Laboratory data

As measured, KPO2F2 (Pnma) is found to have a highest zone-centre phonon of 1340 cm⁻¹.
As measured, H5C3N2BrO (P21/c) is found to have a highest zone-centre phonon of 3136 cm⁻¹.
As measured, GaTe (P63/mmc, film, 9 nm) is found to have a highest zone-centre phonon of 287.3 cm⁻¹.
GaSb (F-43m, zincblende) was studied experimentally, and its highest zone-centre phonon equals 225.8 cm⁻¹.